Band gap
- IrSb2: 0.98 eV
- Ti3Ir: 0 eV
- CaIr2: 0 eV
- iridium(IV) selenide: 1.0 eV
- IrNb: 0 eV
- UIr: 0 eV
- barium iridium trioxide (BaIrO3): 0.15 eV
- CeIrSi3: 0 eV
- IrAsSb: 0.4 eV
- sodium iridate (Na2IrO3): 0.42 eV